Bandgap
- Al10V: 0 eV
- Al2CdSe4: 2.95 eV